In6S7
Band gap: 0.64 eV

In3As1.989P1.011
Band gap: 0.7 eV

In0.82Ga0.18As
Band gap: 0.54 eV

Nd4InSbS9
Band gap: 2.12 eV